What is the band gap of LuFe2O4? It is 0.5 eV. The conduction band of Y3Fe5O12 lies about 2.8 eV above its valence band. The valence and conduction bands of FeOCl are separated by 1.9 eV. FeAs2 is a narrow-gap material. Its band gap is about 0.2 eV.